Some typical values of the gap are 0 eV for Ir₄Sc₅Si₁₀, 0.25 eV for SrIr₄In₂Ge₄, 0 eV for ErIr₄B₄ and 0.4 eV for IrAsSb.